The band gap in zinc iodate (Zn(IO3)2) amounts to 3.9 eV. Ditellurium iodide possesses a band gap of 0.69 eV. Cs4PbI6 is a wide-gap material with a band gap of 3.38 eV. Cs2NaYI6 has a 3.65 eV band gap.